Measured properties

compound & method & value [deg] \\
\hline
Sr3Ru2O7 (Ccce, surface, (001) face, double-layered Ruddlesden-Popper, 86 K): in-plane rotation angle of surface RuO6 octahedra (rigid octahedra assumed) & experiment & 10.5 \\